Experimental results

SrF2 (Fm-3m, 298 K) was studied experimentally, and its elastic constant C11 equals 124.8 GPa.
SmScO3 (Pnma) was studied experimentally, and its elastic constant C11 equals 302.1 GPa.